Values from experiment

Q: What unit cell has been measured for Th(SO4)2 (Pbca)?
A: a = 9.537 Å, b = 9.115 Å, c = 13.65 Å.

Task: give the experimental result for CdH7C3NO6 (Pna21, 350 K).
Answer: unit cell a = 7.003 Å, b = 9.506 Å, c = 10.9 Å, 10.08 Å³ per atom